Table 6. Band-gap energy of some solids
Material	E_g (eV)
Na2MgPb	0
Pb3Nb4O13	2.95
Zn3Pb3TeP2O14	4.9
Pb3Zr5	0